The conduction band of NdCuO2 lies approximately 3.14 eV above its valence band. For LiVO3, E_g = 3.1 eV. Take the energy gap of HfO2 to be 5.8 eV. Consider CdSiO3, which has an energy gap of 5.1 eV. E_g(Ti0.95Zr0.05O2) = 2.81 eV. Ti0.77Ge0.23O2 is characterized by an energy gap of approximately 3.03 eV. How wide is the energy gap in VOCl? It's 2.0 eV. Sr2MnGe2O7 is known to have an energy gap of 3.5 eV. The conduction band of Bi2InTaO7 lies 2.81 eV above its valence band. The valence and conduction bands of CsSc(SeO3)2 are separated by around 5.2 eV.